Laboratory data

C5H4O (P-1, 296 K) | experimental | unit cell 9.95 Å³ per atom
Sb2Se3 (R-3m, film, 5 layers) | experimental | unit cell a = 4.048 Å
Ta3CrS6 (P6322) | experimental | unit cell a = 5.72 Å, c = 12.128 Å
C3H3O2N4I (P-1, 150 K) | experimental | unit cell 13.07 Å³ per atom
LiY3Si2O8F2 (C2/c, 293 K) | experimental | unit cell 11.80 Å³ per atom
LiAlGeO4 (R-3) | experimental | unit cell a = 13.768 Å, c = 9.192 Å, 11.98 Å³ per atom
Tb2Al6Si4Au (R-3m, 293 K) | experimental | unit cell a = 4.184 Å, c = 50.454 Å, 19.61 Å³ per atom
C11H20N2O3 (P1, 298 K) | experimental | unit cell a = 6.006 Å, b = 6.878 Å, c = 7.972 Å
MgIn (P4/mmm) | experimental | unit cell a = 3.239 Å, c = 4.392 Å, 23.03 Å³ per atom
EuZn2P2 (P-3m1, powder, trigonal CaAl2Si2-type, 300 K) | experimental | unit cell a = 4.087 Å, c = 7.008 Å
TlCaZrF7 (Cmcm, powder) | experimental | unit cell a = 6.868 Å
C4H3Br2 (P21/c, 100 K) | experimental | unit cell 14.36 Å³ per atom
Co1.75Cr0.25FeGe (Fm-3m, 295 K) | experimental | unit cell a = 5.756 Å
LiO (P63/mmc) | experimental | unit cell a = 3.183 Å, c = 7.726 Å, 8.47 Å³ per atom
NaIn(GeO3)2 (C2/c, 293 K) | experimental | unit cell a = 10.222 Å, b = 9.181 Å, c = 5.593 Å
PuTe (Fm-3m, 300 K) | experimental | unit cell a = 6.151 Å
NdCu3(RuO3)4 (Im-3, powder, 175 K) | experimental | unit cell a = 7.456 Å
BaLaTiFeO6 (Pm-3m) | experimental | unit cell a = 3.959 Å
Cu0.8Fe0.2 (Fm-3m) | experimental | unit cell a = 3.618 Å
CuAgO2 (C2/m, powder) | experimental | unit cell a = 6.076 Å, b = 2.809 Å, c = 5.873 Å
BaYFe2O5 (Pmma) | experimental | unit cell a = 8.016 Å, b = 3.852 Å, c = 7.554 Å, 12.96 Å³ per atom
Fe3C (Pnma, 40 K) | experimental | unit cell a = 5.085 Å, b = 6.737 Å, c = 4.514 Å, 9.66 Å³ per atom
CuNi (Fm-3m) | experimental | unit cell a = 3.564 Å
LaGe3Rh (I4mm, powder, 300 K) | experimental | unit cell a = 4.42 Å, c = 10.046 Å
Gd (Im-3m) | experimental | unit cell a = 4.05 Å, 33.22 Å³ per atom
MnGa2Co (Fm-3m) | experimental | unit cell a = 5.843 Å, 12.47 Å³ per atom
Co1.5Ni1.5(PO4)2 (P21/c, 295 K) | experimental | unit cell a = 5.879 Å, c = 10.221 Å
Ba5Cd2Sb5F (Cmcm, 120 K) | experimental | unit cell a = 4.921 Å, b = 23.131 Å, c = 15.318 Å, 33.53 Å³ per atom
Bi2W3C15O15 (P-1) | experimental | unit cell 17.61 Å³ per atom
PrRu4Sn6 (I-42m, powder) | experimental | unit cell a = 6.87 Å, c = 9.761 Å
KC4N3 (P-1, 203 K) | experimental | unit cell a = 3.85 Å, b = 8.675 Å, c = 8.846 Å
PrPS4 (I41/acd) | experimental | unit cell a = 10.914 Å, c = 19.361 Å, 24.02 Å³ per atom